Al (Fm-3m): Fraction of Hg atoms on substitutional Al lattice sites (1 = all) in an Al single crystal implanted at 293 K to about 1 at.% Hg; the shortfall is attributed to Hg-vacancy complexes | measured | value 0.3 fraction of Hg atoms